Table 7. Band-gap energy of some solids
Material	E_g (eV)
Hf₂Se₃S	1.35
HfS0.8Se1.2	1.54
BaHfN₂	2.17
hafnium nickel stannide (HfNiSn)	0.49
HfS1.66Se0.34	1.73
trihafnium tetranitride	1.8
Ba4Hf1.056Zr2.944S12	1.88
hafnium digermanide (HfGe₂)	0
hafnium metal (Hf)	0
hafnium diboride	0